Laboratory data

composition & method & band gap [eV] \\
\hline
ZrSe2 (P-3m1, 1T) & experiment & 1.2 \\
Ga1.7Fe0.3O3 (C2/m, UV-vis absorption edge) & experiment & 2.95 \\
MnGa2Se4 (I-4, defective chalcopyrite, temperature-dependent optical absorption, 0 K) & experiment & 2.67 \\
ZnCdSe2 (F-43m, experimental value quoted from Adachi's 2009 compilation) & experiment & 2.1 \\
CrSbS3 (Pnma, resistivity against temperature) & experiment & 0.9 \\
Ti3O5 (C2/m, onset of optical conductivity from polarized reflectivity (approximate), 295 K) & experiment & 0.3 \\
Cu1.9Ag0.1CdSnS4 (I-42m, film, external quantum efficiency onset of a solar cell) & experiment & 1.41 \\
Ti0.9925Ta0.0075O2 (P42/mnm, nanostructure, UV-vis diffuse reflectance) & experiment & 3.0 \\
LiGeSe2 (P-1, UV-visible-NIR diffuse reflectance) & experiment & 2.08 \\
Cd0.9766Zn0.0234Te (F-43m, photoacoustic absorption edge, 300 K) & experiment & 1.51 \\
Ga1.9Fe0.1O3 (C2/m, film, optical transmission) & experiment & 3.96 \\
SnS0.73Se0.27 (Pnma, diffuse reflectance) & experiment & 1.15 \\